[experimental] Bi2Pt2O7 (Fd-3m): unit cell = a = 10.37 Å, 12.7 Å³ per atom
[experimental] VZrF6 (Fm-3m): unit cell = a = 8.12 Å
[experimental] FeGa2.868Al0.132 (P42/mnm): unit cell = a = 6.27 Å, c = 6.56 Å
[experimental] CuCoPt6 (Pm-3m): unit cell = a = 3.86 Å
[experimental] H2C3Br (Pbca, 250 K): unit cell = a = 7.83 Å, b = 15.27 Å, c = 11.68 Å, 14.6 Å³ per atom
[experimental] YCo4Ga (P6/mmm, 293 K): unit cell = a = 5 Å, c = 4.01 Å
[experimental] ZnH8C2Br2N2 (Ima2, 293 K): unit cell = a = 19.27 Å, b = 7.21 Å, c = 10.03 Å, 11.6 Å³ per atom
[experimental] La3CuGeSe7 (P63): unit cell = a = 10.72 Å, c = 6.13 Å, 25.5 Å³ per atom
[experimental] C2H10BN (P21/c, 150 K): unit cell = a = 7.05 Å, b = 5.84 Å, c = 12.23 Å
[experimental] HgTe0.85S0.15 (F-43m): unit cell = a = 6.38 Å
[experimental] Ge2Sb2Te5 (P-3m1, film): unit cell = a = 4.25 Å
[experimental] Rb2Na4Co2O5 (P42/mnm): unit cell = a = 6.48 Å, c = 10.21 Å, 16.5 Å³ per atom
[experimental] Sc2Re3Si4 (P41212): unit cell = a = 6.62 Å, c = 12.36 Å, 15.0 Å³ per atom
[experimental] Ta2Te3 (C2/m, powder): unit cell = b = 3.5 Å, c = 12.24 Å
[experimental] ZnH6C2SNCl (C2/c, 293 K): unit cell = 12.5 Å³ per atom
[experimental] LiLa2IrO6 (P21/c): unit cell = 12.3 Å³ per atom
[experimental] SrIrO3 (Pnma): unit cell = a = 5.57 Å
[experimental] RbPbI3 (Pnma, powder, orthorhombic NH4CdCl3 type (delta), Pnma setting, 300 K): unit cell = a = 10.26 Å, b = 4.77 Å, c = 17.36 Å
[experimental] Li3BiO3 (P-1): unit cell = 12.5 Å³ per atom
[experimental] C24H28Cl4CuN2 (P21, 200 K): unit cell = 10.7 Å³ per atom
[experimental] Cu2WSe4 (P-42m, powder): unit cell = a = 5.53 Å, c = 5.55 Å
[experimental] Al2NiO4 (Fd-3m): unit cell = a = 8.05 Å
[experimental] CuH16C4I6N4 (Ibam, 293 K): unit cell = a = 7.49 Å, b = 13.4 Å, c = 18.64 Å, 15.1 Å³ per atom
[experimental] C6H16O4P2 (P-1, 294.2 K): unit cell = a = 5.11 Å, b = 6.24 Å, c = 8.88 Å
[experimental] Tl2Hg3Te4 (C2/c, 293 K): unit cell = 31.4 Å³ per atom
[experimental] BiSCl0.3I0.7 (Pnma): unit cell = a = 8.42 Å, b = 4.13 Å, c = 10.09 Å
[experimental] NaIO2F2 (Cmcm, 293 K): unit cell = a = 6.93 Å, b = 7.27 Å, c = 7.35 Å, 15.4 Å³ per atom
[experimental] BiCr0.5Mn0.5O3 (C2/c, 295 K): unit cell = a = 9.46 Å, b = 5.55 Å, c = 9.65 Å
[experimental] H11C6SeN2Cl (P21/c, 150 K): unit cell = 10.2 Å³ per atom
[experimental] V3P4Pb2O17 (C2/c): unit cell = 12.8 Å³ per atom
[experimental] Sb2O3 (Fd-3m): unit cell = a = 11.14 Å, 17.3 Å³ per atom
[experimental] ScRh3 (Pm-3m): unit cell = a = 3.9 Å, 14.8 Å³ per atom